How wide is the band gap in Ce2Te3? It's approximately 1.2 eV. Cd0.95Be0.05Te is a semiconductor whose band gap is 1.64 eV. What is the band gap of RuSb2Te? It is 1.2 eV. For Bi(SbTe2)3, the band gap is 0.17 eV.